Table 2. Band gap of some solids
Material	Eg (eV)
Co2MnGa	0
Ga1.4In0.6O3	3.98
GaZr2	0
BaGa2Sb2	0.35